| Crystal | E_g (eV) |
|---|---|
| B2OsY | 0 |
| MnB | 0 |
| YMoB4 | 0.28 |
| KBe2BO3F2 | 8.43 |